The conduction band of Bi2CrO6 lies approximately 2.05 eV above its valence band.

What is the band gap of TlBiP2Se6? It is about 1.23 eV.

Bi7O5F11 exhibits a band gap of 4.05 eV.

The band gap of C24H56BiI9N4 is 1.58 eV.

E_g(AgPbBiSe3) = 0.48 eV.

The valence and conduction bands of bismuth tetratitanate are separated by 3.24 eV.